Experimental results

Experiments find that CaPH5O6 (Cc, 125 K) has a unit cell of 9.4 Å³ per atom.
Experiments find that KPrPdO3 (C2/m, 294 K) has a unit cell of a = 13.26 Å, b = 3.96 Å, c = 7.39 Å.
Experiment gives C10H6N2O4S (P-1, 293 K) a unit cell of 11.0 Å³ per atom.
Experiments find that LiHoP4O12 (C2/c, 293 K) has a unit cell of 12.3 Å³ per atom.
Experiment gives Cs2AgVS4 (Fddd) a unit cell of a = 5.85 Å, b = 13.94 Å, c = 24.24 Å.
Experiments find that C10H28N32O8 (P-1, 173 K) has a unit cell of a = 9.28 Å, b = 9.52 Å, c = 9.84 Å.
Experiment gives Na3PS4 (P-421c, 300 K) a unit cell of a = 6.96 Å, c = 7.08 Å, 21.4 Å³ per atom.
Experiments find that NiTeO3 (Pnma, powder) has a unit cell of a = 5.96 Å, b = 7.5 Å, c = 5.21 Å.
Experiments find that Sn0.85Co0.15O2 (P42/mnm, nanostructure) has a unit cell of a = 4.74 Å, c = 3.19 Å.
Experiments find that Ag3VO4 (C2/c, 100 K) has a unit cell of a = 10.18 Å, b = 4.98 Å, c = 10.21 Å.
Experiments find that Au3F8 (P21/c) has a unit cell of b = 10.71 Å.
Experiments find that SrRu2O6 (P-31m, powder, 293 K) has a unit cell of a = 5.2 Å, c = 5.23 Å.
Experiments find that Pb3O2Br2 (Pnma) has a unit cell of a = 12.24 Å, b = 5.87 Å, c = 9.8 Å.